Some typical values of the band gap are 3.25 eV for CsBa2Nb3O10, 0.89 eV for BiCuOS0.5Se0.5, 2.04 eV for KBiO3, 4.28 eV for BiB2O4(OH), 3.44 eV for CaMnGe2O6 and 5.75 eV for ThO2.